Co0.3333TiS2 has a band gap of 0 eV. It is a metal. The accepted value for the band gap of Sr2TiO3F2 is 3.36 eV. How wide is the band gap in BaTi4O9? It's 3.7 eV. $E_g$(Ti4O7) = 0.25 eV. With a band gap of 3.3 eV, BaBi4Ti4O15 is a wide-gap material. YTiO3 is a semiconductor with a band gap of about 1.0 eV. Another example is CsTi0.5W1.5O6, with a band gap of about 3.5 eV. For TiB2, the band gap is zero. For Ti3Co, the band gap is zero. The band gap of Mo2Ti2AlC3 is 0 eV, as it is metallic.